| composition | refractive index, measured |
|---|---|
| Li1.82Be1.18Si0.94Mg0.014Na0.009Ca0.006Al0.006O4 (Pc, at 589 nm, greatest principal value) | 1.638 |
| Sr0.68Ca0.32SiO3 (C2/c, at 589 nm, greatest principal value) | 1.642 |
| HgC2N2 (I-42d, powder, at 589 nm, along c) | 1.49 |
| LiYF4 (I41/a, at 1020 nm, along c) | 1.4705 |
| Te (P3121, at 10000 nm, in the basal plane, 295 K) | 4.796 |
| NH6PO4 (I-42d, powder, at 589 nm, along c) | 1.48 |
| Ta2NiS5 (Cmcm, at 6849 nm, least principal value) | 2.45 |
| Li2SiO3 (Cmc21, at 589 nm, greatest principal value) | 1.611 |